formula	unit cell (experimental)
TmH6C3O9 (P-1, 295 K)	10.1 Å³ per atom
LaMnO3 (Pnma, powder, orthorhombic perovskite O' (orbital ordered), Pnma setting, 300 K)	a = 5.73 Å, c = 5.53 Å
LaBiPt (F-43m)	a = 6.83 Å
ZnCr2S4 (Fd-3m)	a = 9.97 Å, 17.7 Å³ per atom
C16H12O (P21/c, 293 K)	10.1 Å³ per atom
C19H27OS2 (P-1, 296 K)	9.2 Å³ per atom
Sr4Sn2Se9 (Pbam, 293 K)	a = 11.97 Å, b = 16.12 Å, c = 8.59 Å, 27.6 Å³ per atom
Ti0.49Fe0.49V0.02 (Pm-3m, B2 (CsCl type))	a = 2.98 Å